Tl₂Hg₃S₄ is characterized by a bandgap of 2.05 eV.

Cu0.8Ag0.2In5S8 exhibits a bandgap of around 1.34 eV.

The bandgap of Zn0.07Cd0.93S is 2.5 eV.

Another example is CdEr₂S₄, with a bandgap of 1.8 eV.

How wide is the bandgap in InSb₂S₄Cl? It's 1.8 eV.

SnBi₂S₄ exhibits a bandgap of 0.54 eV.